Values from experiment

composition & method & unit cell \\
\hline
Cs3GdP2O8 (P21, 296 K) & experiment & 19.3 Å³ per atom \\
KH4C3N3O4 (C2/m, 150 K) & experiment & 10.5 Å³ per atom \\
La2MoO6 (I-42m) & experiment & a = 4.09 Å, c = 15.99 Å, 14.9 Å³ per atom \\
RbZnSb (P63/mmc, 100 K) & experiment & c = 11.1 Å \\
Th(HSO4)2(SO4) (P-1) & experiment & a = 5.76 Å, b = 8.96 Å, c = 9.49 Å \\
Ge (Fd-3m) & experiment & a = 5.66 Å \\
NH10PbC3O3I3 (C2, 293 K) & experiment & 15.7 Å³ per atom \\
TlFe2S3 (Cmcm) & experiment & a = 9.08 Å, b = 10.75 Å, c = 5.41 Å, 22.0 Å³ per atom \\
Ti3Al0.5Si0.5C2 (P63/mmc, 312 MAX phase, hexagonal, 300 K) & experiment & a = 3.07 Å \\
Cs2ZrI6O18 (R-3) & experiment & a = 11.77 Å, c = 11.72 Å, 17.4 Å³ per atom \\
H10PbC6I4N2 (Pc, 293 K) & experiment & 17.3 Å³ per atom \\
BiPO4 (P21) & experiment & 13.4 Å³ per atom \\
NaLuS2 (R-3m) & experiment & c = 19.85 Å \\
Sm2Be2SiO7 (P-421m, powder, 295 K) & experiment & c = 4.82 Å \\
C13H9N2 (C2/c, 296 K) & experiment & 9.9 Å³ per atom \\
BaTi0.65Zr0.35O3 (Pm-3m, cubic perovskite, 300 K) & experiment & a = 4.07 Å \\
SrPbO3 (Pnma, powder, 14 K) & experiment & b = 8.29 Å \\
CdSnP2 (I-42d) & experiment & a = 5.9 Å, c = 11.52 Å \\
BaNaP3H3N3O6 (C2/m) & experiment & 11.8 Å³ per atom \\
BaScO2F (Pm-3m, 100 K) & experiment & a = 4.17 Å \\
K2SrP4O12 (I-4) & experiment & a = 7.45 Å, c = 10.17 Å, 14.8 Å³ per atom \\
C3H7O2N11 (Cc, 296 K) & experiment & 9.6 Å³ per atom \\
RbLi2I3O9 (P21/c) & experiment & 16.2 Å³ per atom \\
TiAlCo2 (Fm-3m) & experiment & a = 5.85 Å \\